| Material | $E_g$ (eV) |
|---|---|
| RuSbTe | 0.5 |
| Na2CuSbS3 | 1.8 |
| caesium antimony iodide | 2.04 |
| NaSb | 0.82 |
| AgSbO3 (ilmenite) | 2.4 |
| OsSbS | 1.2 |
| Y2InSbO7 | 2.62 |
| lanthanum chromium triantimonide | 0 |
| BaMn2Sb2 | 0.41 |
| Ca5In2Sb6 | 0.64 |